Mg(SbO3)2
Band gap: 4.05 eV

Na4MgGe2Se6
Band gap: 2.53 eV

Mg3Sb1.1Bi0.9
Band gap: 0.24 eV

Mg2Cu
Band gap: 0 eV